For BiOCl, the bandgap is around 3.22 eV. Bi2OS2 is a semiconductor. Its bandgap is around 0.99 eV. The bandgap in BiMnO3 amounts to about 0.9 eV. The bandgap of Mg3Sb1.1Bi0.9 is 0.24 eV.